Values from experiment

composition	value (experimental) [THz]
Bi (R-3m, film, 16 nm, 295 K): Frequency of the Bi-Sb A1g local vibration with 36% of the Bi replaced by Sb, in a 16 nm film at room temperature	3.63
GaSe (R3m): Frequency of the rigid-layer (interlayer shear) E'(2) phonon in ε-polytype GaSe with 0.67 mass% Te (about 0.78% of the Se replaced), down from 0.584 THz undoped	0.577
FeBr2 (P-3m1): Exchange constant 2J1 between nearest-neighbour Fe spins within a triangular layer, as a frequency (energy/h), from measured spin waves described by an effective S = 1 Hamiltonian; positive favours parallel spins (uncertainty 0.008 THz)	0.152